Lanthanum copper oxytelluride (LaCuOTe) is known to have a gap of 2.31 eV.

The gap of cobalt sesquioxide (Co2O3) (1.8 eV) is narrower than that of BiB2O4(OH) (4.28 eV).

Bi2YO4Cl has a 2.5 eV gap.